Take the gap of ZrO₂ to be approximately 5.8 eV.

For Ga₃Zr₅, the gap is zero.

How wide is the gap in BaHf0.45Zr0.55S3? It's about 1.88 eV.

Ni₅Zr is a metal (E_g = 0 eV).